By experiment, one obtains for KFe2As2 (I4/mmm, at 296 K, by Mössbauer spectroscopy, on a mosaic of single crystals, for Fe) a quadrupole splitting of 0.11 mm/s.